Table 6. Band gap of some solids
Material	Eg (eV)
MoVC	0
C16H24Cl4CuN2	2.53
C4H4N6O5	2.45
CFe2Si2Y2	0
lithium carbonate (Li2CO3)	7.5
vanadium(IV) carbide (VC)	0
tetraboron carbide	2.09
yttrium dicarbide (YC2)	0
V2AsC	0
C26H16	1.4